Band gap
- PbVO₃Cl: 2.25 eV
- V₂O₃: 0.6 eV
- VI₃: 0.7 eV
- V₃Re₇: 0 eV